Values from experiment

compound	unit cell (measured)
CsCa0.98Tm0.02Cl0.75Br2.25 (Pm-3m)	a = 5.624 Å
KNaNdNbO5 (P4/nmm, powder, 295 K)	a = 5.737 Å, c = 8.242 Å
RbNaO (P4/nmm)	a = 4.093 Å, c = 6.531 Å
CsSnBr3 (Pm-3m, powder, cubic perovskite)	a = 5.796 Å
Ca0.945Er0.055F2.055 (Fm-3m, nanostructure)	a = 5.467 Å
Y6NiI10 (P-1, 293 K)	c = 9.499 Å
Li1.3Nb0.3Fe0.4O2 (Fm-3m, powder, cation-disordered rocksalt)	a = 4.185 Å
Mn2.96Sn1.04 (P63/mmc, film, 5 nm, (0001) face)	a = 5.689 Å, c = 4.537 Å
CsGaS2 (C2/c, powder)	a = 10.622 Å, b = 10.616 Å, c = 16.17 Å
TbPdCd (P-62m, powder)	a = 7.565 Å, c = 3.89 Å
TePd (P63/mmc)	a = 4.152 Å, c = 5.672 Å, 21.17 Å³ per atom
TaH10C2N2F7 (C2/c, 100 K)	9.46 Å³ per atom
NiC2O4 (P21/c, powder)	b = 5.168 Å
C12H9NOS2 (P21/c, 100 K)	11.04 Å³ per atom
GdFeSiH (P4/nmm, powder)	a = 3.904 Å, c = 7.511 Å
Sr3InP3 (Pnma)	a = 12.809 Å, b = 4.33 Å, c = 13.866 Å, 27.47 Å³ per atom